Laboratory data

HfS3 (P21/m, powder, monoclinic, TiS3/ZrS3-type) | lab-measured | unit cell c = 8.99 Å